## MgS (Fm-3m)
Lab-measured results
unit cell: a = 5.2 Å, 17.6 Å³ per atom

## PdF2 (P42/mnm)
Lab-measured results
unit cell: a = 4.93 Å, c = 3.37 Å, 13.6 Å³ per atom

## Ho2CF2 (P-3m1, powder)
Lab-measured results
unit cell: a = 3.64 Å, c = 6.32 Å

## Li6CoCl8 (Fm-3m)
Lab-measured results
unit cell: a = 10.26 Å, 18.0 Å³ per atom

## C2HCl5 (P21/c, 85 K)
Lab-measured results
unit cell: b = 11.37 Å

## CaLa7Fe8O24 (Pm)
Lab-measured results
unit cell: 12.1 Å³ per atom

## H11C5NO (Fdd2, 100 K)
Lab-measured results
unit cell: a = 18.64 Å, b = 21.35 Å, c = 5.94 Å, 8.2 Å³ per atom

## Ba2Mn3Sb2O2 (I4/mmm, tetragonal layered 2322-type, 6 K)
Lab-measured results
unit cell: c = 20.78 Å

## Am2O3 (Ia-3)
Lab-measured results
unit cell: a = 11.03 Å, 16.8 Å³ per atom

## C4SCl4O2 (C2/c, 150 K)
Lab-measured results
unit cell: 19.1 Å³ per atom

## VC0.88 (Fm-3m)
Lab-measured results
unit cell: a = 4.17 Å

## EuAg5In (Pnma)
Lab-measured results
unit cell: a = 9.12 Å, b = 5.64 Å, c = 11.44 Å

## U2Ru2In (P4/mbm)
Lab-measured results
unit cell: c = 3.54 Å

## TiNi (P21/m)
Lab-measured results
unit cell: a = 2.9 Å, b = 4.11 Å, c = 4.65 Å

## Ba4Cl6O (P63mc)
Lab-measured results
unit cell: a = 9.97 Å, c = 7.49 Å

## K3MnO3 (P21/c)
Lab-measured results
unit cell: 18.1 Å³ per atom

## TiNiSi (Pnma, powder)
Lab-measured results
unit cell: b = 3.66 Å

## Bi4Br3ClO4 (P4/nmm)
Lab-measured results
unit cell: a = 3.91 Å, c = 7.93 Å

## CdH6C4S4O2 (C2/c, 123 K)
Lab-measured results
unit cell: 13.2 Å³ per atom

## Eu2TeO2 (I4/mmm, powder)
Lab-measured results
unit cell: a = 3.97 Å, c = 12.57 Å

## C7H7BrN2S (P-1, 100 K)
Lab-measured results
unit cell: a = 5.53 Å, b = 8.53 Å, c = 9.42 Å

## Pb0.20Sn0.80S0.92 (Pnma, film)
Lab-measured results
unit cell: a = 11.33 Å, b = 4 Å, c = 4.27 Å

## PdPb2 (I4/mcm)
Lab-measured results
unit cell: a = 6.87 Å, c = 5.84 Å, 23.0 Å³ per atom

## Nd2Fe14.87Cr2.13C0.71 (R-3m, rhombohedral Th2Zn17-type, C in 9e interstitial site, hexagonal setting, 300 K)
Lab-measured results
unit cell: a = 8.65 Å, c = 12.48 Å